Gadolinium manganite is known to have a bandgap of around 1.2 eV.

How wide is the bandgap in Tl2Mn2O7? It's around 1.6 eV.